Forbidden gap
- Gd1.05Sc0.95Se3: 1.2 eV
- Gd3Al5O12: 5.87 eV
- Y2GdSbO7: 2.44 eV
- YGe: 0 eV